The band gap is 2.6 eV for S, 2.37 eV for PbGa2GeS6, 2.57 eV for CuLa3GeS7 and 2.7 eV for NaYbS2.